Reported measurements

composition & method & unit cell \\
\hline
TbNiSb (F-43m, powder) & experiment & a = 6.304 Å \\
UH12N2O8 (P-1) & experiment & 8.86 Å³ per atom \\
KAlSiO4 (P21) & experiment & 14.56 Å³ per atom \\
Nb1.014Cr1.986 (Fd-3m) & experiment & a = 6.996 Å \\
CsHoSiS4 (P212121) & experiment & a = 6.327 Å, b = 6.657 Å, c = 17.671 Å, 26.58 Å³ per atom \\
Mg3Ru2 (P4132) & experiment & a = 6.929 Å, 16.63 Å³ per atom \\
BaAl2Si2O8 (P21/c, paracelsian-I, monoclinic, P21/c setting, 300 K) & experiment & a = 8.576 Å, b = 9.573 Å, c = 9.068 Å \\
Ti3Hg (Pm-3m) & experiment & a = 4.165 Å, 18.07 Å³ per atom \\
Pb2HfF8 (Pna21, 301 K) & experiment & a = 10.052 Å \\
LiAl0.32Co0.68O2 (R-3m) & experiment & a = 2.806 Å, c = 14.108 Å \\
H5C5NO3 (P21/c, 120 K) & experiment & 9.79 Å³ per atom \\
CaC4O4 (I41/amd, SrADC type, tetragonal, 300 K) & experiment & a = 6.878 Å, c = 10.201 Å \\
C5H3O3NS (Pna21, 100 K) & experiment & a = 11.418 Å, b = 13.954 Å, c = 3.853 Å, 11.80 Å³ per atom \\
B2W (P63/mmc) & experiment & a = 2.983 Å, c = 13.879 Å \\
YTaO4 (P2/c) & experiment & 12.25 Å³ per atom \\
Ho5Rh2In4 (Pbam, powder, 295 K) & experiment & a = 18.02 Å, b = 7.942 Å, c = 3.585 Å \\